Table 2. Energy gap of some solids
Material	$E_g$ (eV)
BiB2O4(OH)	4.28
NbB	0
B2OsY	0
Cr3B4	0